Ga2Mo2C is a metallic conductor, and has no gap.

Take the gap of Ga0.999Eu0.001N to be approximately 3.39 eV.